Ca3Ru2O7 (Cmc21, bilayer Ruddlesden-Popper, orthorhombic Bb2_1m): nu_ab = -eps_b/eps_a, in-plane, stress along a | measured | value 0.5 1
ZnCu2SnSe4 (I-4, powder): Change in the tetragonal ratio c/2a of Cu2Zn(Sn,Ge)Se4 as Ge/(Ge+Sn) rises from 0 to 1, linear in Ge content; negative means c/2a falls | measured | value -0.013 1
CaSi2O5 (C2/c, monoclinic titanite A2/a): K' from third-order Birch-Murnaghan fit | measured | value 4.9 1
PbCl2 (Pnma, powder): Pressure derivative B0' = dB/dP of the bulk modulus of cotunnite PbCl2, from the fit of cell volume against pressure below 16 GPa that gives B0 = 34 GPa (positive: it stiffens under compression) | measured | value 7.4 1
Al2CoO4 (Fd-3m, powder): Inversion parameter of CoAl2O4 annealed at 1200 degC and quenched: the number of Co atoms on octahedral Al sites per formula unit, each paired with an Al on a tetrahedral Co site (0 for the ideal normal spinel). Uncertainty 0.005 | measured | value 0.25 1
MgO (Fm-3m, rock salt, 300 K): pressure derivative of adiabatic bulk modulus at ambient conditions | measured | value 3.94 1
Rh0.66Pt0.33 (Fm-3m, fcc solid solution, 300 K): B0', third-order Birch-Murnaghan fit | measured | value 6.66 1
GaSb (F-43m, 298 K): Hydrostatic pressure derivative dB_S/dP of the adiabatic bulk modulus of zinc-blende GaSb, to 2 kbar at 25 degC; positive means stiffening under compression | measured | value 4.75 1